TeO₂ is a wide-gap material whose band gap is approximately 3.8 eV.

LuPO₄ (Eg = 8.27 eV) is an insulator.

The valence and conduction bands of Ti0.95Sb0.05O2 are separated by around 3.1 eV.

The conduction band of Eu₂O₃ lies around 4.3 eV above its valence band.